{"formula": "BaFe2As0.48P1.52 (I4/mmm)", "source": "experimental", "unit cell": "a = 3.87 Å, c = 12.59 Å"}
{"formula": "SnO2 (P42/mnm, film)", "source": "experimental", "unit cell": "a = 4.75 Å, c = 3.19 Å"}
{"formula": "TiB2 (P6/mmm)", "source": "experimental", "unit cell": "a = 3.03 Å, c = 3.23 Å, 8.6 Å³ per atom"}
{"formula": "C6H4NS (Pc, 100 K)", "source": "experimental", "unit cell": "11.3 Å³ per atom"}